| Crystal | Eg (eV) |
|---|---|
| CdSnO₃ | 3.0 |
| Ba₂LaBiO₆ | 1.6 |